## C8H9NO6 (P-1, 296 K)
Measured results
unit cell: 9.61 Å³ per atom

## Mg2SnO4 (Fd-3m)
Measured results
unit cell: a = 8.658 Å

## Tm3Ge4Pd4 (Immm)
Measured results
unit cell: a = 4.169 Å, b = 6.918 Å, c = 13.921 Å, 18.25 Å³ per atom

## Pd3.012Au0.068Sn0.920 (Pm-3m)
Measured results
unit cell: a = 3.977 Å

## NaP2H12C3NO8 (P-1, 120 K)
Measured results
unit cell: 8.98 Å³ per atom

## C8H9NO3 (P-1, 150 K)
Measured results
unit cell: 9.13 Å³ per atom

## C3H3ON (Pca21, 110 K)
Measured results
unit cell: a = 18.873 Å, b = 6.521 Å, c = 4.998 Å, 9.61 Å³ per atom

## Ca5P3ClO12 (P21/c)
Measured results
unit cell: 12.93 Å³ per atom

## U3Sb4 (I-43d)
Measured results
unit cell: a = 9.095 Å, 26.87 Å³ per atom

## Ho2Ni1.78In (P4/mbm, 1.6 K)
Measured results
unit cell: a = 7.328 Å, c = 3.608 Å

## Sr2Co3S2O3 (Pbam, orthorhombic Pbam, new structure type, 300 K)
Measured results
unit cell: a = 7.503 Å, b = 9.795 Å, c = 3.99 Å

## ZrCu (P21/m, powder)
Measured results
unit cell: a = 3.282 Å, b = 4.148 Å, c = 5.249 Å

## Na2PdN4O8 (Pna21)
Measured results
unit cell: a = 15.431 Å, b = 4.606 Å, c = 11.208 Å, 13.28 Å³ per atom

## CaGe2 (R-3m, 6-layer polytype, film, 50 nm)
Measured results
unit cell: c = 30.77 Å

## CsC4SO3F9 (P21, 173 K)
Measured results
unit cell: 14.69 Å³ per atom

## CaFe2As1.8P0.2 (I4/mmm)
Measured results
unit cell: a = 3.898 Å, c = 11.656 Å

## Ba3Al3As5 (R-3c, 200 K)
Measured results
unit cell: a = 14.973 Å, c = 29.689 Å, 29.11 Å³ per atom

## Li2MgAg (Fm-3m)
Measured results
unit cell: a = 6.607 Å

## BaSi2 (Pnma)
Measured results
unit cell: a = 8.92 Å, b = 6.75 Å, c = 11.57 Å, 29.03 Å³ per atom

## ScRuSi (P-62m)
Measured results
unit cell: a = 6.851 Å, c = 3.423 Å

## Ca0.5Na0.5Fe2As2 (I4/mmm, tetragonal ThCr2Si2-type)
Measured results
unit cell: a = 3.829 Å, c = 11.862 Å

## PdCoO2 (R-3m, 3R delafossite, 300 K)
Measured results
unit cell: a = 2.83 Å, c = 17.73 Å

## Si2Ge3P6O25 (P-31c)
Measured results
unit cell: a = 7.994 Å, c = 16.513 Å, 12.69 Å³ per atom

## CeAg2Ge2 (I4/mmm, powder, 1.5 K)
Measured results
unit cell: a = 4.279 Å